Measured properties

- PtS (P42/mmc, 1273 K): Solubility limit of Pd replacing Pt in tetragonal PtS (cooperite) at 1000 °C, Ni-free: the highest Pd content of the PtS structure, in atomic per cent (apparently of all atoms, sulfur included): value (lab-measured) 13.7 at.% Pd